Table 2. Band-gap energy of some solids
Material	Eg (eV)
C7H8N2O2	2.49
Sr2CuO3	1.5
ScPO4	7.2
Pb3O4	2.14
KZn2BO3Cl2	6.39
Sr2CeIrO6	0.3
Lu2O3	5.5
La2TeO6	4.3
SrIn2O4	3.6
RbOs2O6	0